Ca3Rh4Sn13
Gap: 0 eV

SrSn(PO4)2
Gap: 3.76 eV

Na2SnO3
Gap: 4.2 eV

NaSn2As2
Gap: 0 eV